Table 8. Band gap of some solids
Material	$E_g$ (eV)
CsZnYSe3	2.41
zinc germanium dinitride (ZnGeN2)	3.3
SmZnAsO	1.9
Zn4B6O13	5.8
NaLiZnS2	3.41
ZnGeGaN3	3.03